Values from experiment

In the laboratory, FeCr2O4 (Fd-3m, 298.15 K) shows a heat capacity of 133.6 J/(mol K).

In the laboratory, KLu(WO4)2 (C2/c, 300 K) shows a heat capacity of 229.9 J/(mol K).

According to lab measurements, BaHfS3 (Pnma, powder, 298.15 K) has a heat capacity of 122.3 J/(mol K).

In the laboratory, ZrSe3 (P21/m, ceramic, monoclinic quasi-1D ZrSe3, 300 K) shows a heat capacity of 102 J/(mol K).

According to lab measurements, CaCu1.7As2 (I4/mmm, 300 K) has a heat capacity of 116 J/(mol K).

In the laboratory, Gd2O3 (Ia-3, 298.15 K) shows a heat capacity of 106.7 J/(mol K).

In the laboratory, FeSi (P213, 297.99 K) shows a heat capacity of 48.18 J/(mol K).

According to lab measurements, HgS (P3221, at 298 K) has a heat capacity of 48.4 J/(mol K).

In the laboratory, ZnO (P63mc, 298.15 K) shows a heat capacity of 40.42 J/(mol K).

According to lab measurements, Cu3Sn (Cmcm, polycrystal, 295 K) has a heat capacity of 100.8 J/(mol K).

In the laboratory, TlCl (Pm-3m, 298.15 K) shows a heat capacity of 50.9 J/(mol K).

In the laboratory, Nb0.75Sn0.25 (Pm-3n, 300 K) shows a heat capacity of 24.18 J/(mol K).

According to lab measurements, CaFeSi2O6 (C2/c, 298.15 K) has a heat capacity of 175.3 J/(mol K).

According to lab measurements, NbAs (I41md, Weyl semimetal phase, 300 K) has a heat capacity of 46.08 J/(mol K).

According to lab measurements, MgO (Fm-3m, 300 K) has a heat capacity of 37.4 J/(mol K).

According to lab measurements, CeTi2O6 (C2/m, 298.15 K) has a heat capacity of 173 J/(mol K).